BiGaTeO6 possesses a forbidden gap of about 3.49 eV.

Ga(IO3)3 has a 3.94 eV forbidden gap.

What is the forbidden gap of AgGaSiSe4? It is 2.63 eV.

Dy4GaSbS9 possesses a forbidden gap of 2.58 eV.

Y3Ga5O12 is an insulator whose forbidden gap is 6.6 eV.

ZnGa2Se4 is a semiconductor. Its forbidden gap is 2.2 eV.